Band gap
- sodium thiophosphate (Na₃PS₄): 4.05 eV
- Na₂Zn₂S₃: 3.6 eV
- Na₂Ga₂GeS₆: 3.29 eV
- NaBiMo1.5W0.5O8: 3.13 eV
- sodium iridate: 0.42 eV
- NaCu₂O₂: 2.25 eV
- Pb₃Na: 0 eV
- Na₃CuSnSe₄: 2.07 eV
- sodium fluoride: 11.5 eV
- Na₂ZnSn₂S₆: 2.71 eV